Measured properties

composition	highest zone-centre phonon (lab-measured) [cm⁻¹]
YCI (C2/m)	1590
Sr2FeTeO6 (C2/m, powder)	745
Rb2ReF6 (P-3m1, 295 K)	616
Ca11C2N10 (P42/mnm, powder)	2010
GaAs0.385P0.615 (F-43m)	370
NiNb2O6 (Pbcn, powder, columbite, orthorhombic, 300 K)	882
CsAgC2 (P42/mmc, powder)	1960
CuSbSe2 (Pnma, film)	223
YMnO3 (P63cm, 10 K)	685
Eu2Ir2O7 (Fd-3m, cubic pyrochlore, 300 K)	680
CdHgC4(SN)4 (I-4)	2120
Ba2MgUO6 (Fm-3m, powder)	753
KNbO3 (Amm2, ceramic, orthorhombic perovskite)	601
BiVO4 (C2/c, 295 K)	831
Si0.949Al0.051O1.984H0.019 (P42/mnm)	954
Gd(HO)3 (P63/m, nanostructure)	3620
Bi2Se2Te (R-3m, film, rhombohedral tetradymite (skippenite))	157
Ba2CdWO6 (Fm-3m, powder)	845
Ge0.83Sn0.17 (Fd-3m, diamond-structure random alloy)	285
Sr2CaWO6 (P21/c, powder)	818
LuVO4 (I41/amd)	899
CoH8C4(NO2)2 (C2/m, powder)	3310
TeO2 (P43212, 85 K)	786
BaSn(GeO3)3 (P-6c2, powder)	904
Al5C3N (P63mc, powder)	855
CuAs2O4 (P42/mbc, tetragonal trippkeite (schafarzikite type), 295 K)	806
Sb2O3 (Pccn, powder)	683
CeAuSb2 (P4/nmm, 80 K)	152
CF (P-3m1, layered graphite monofluoride (CF)n, 295 K)	1340
K2NaGa0.99Cr0.01F6 (Fm-3m, 295 K)	553
LaCuO2 (R-3m, 3-layer polytype, powder)	652
LiBr (Fm-3m, film, 295 K)	171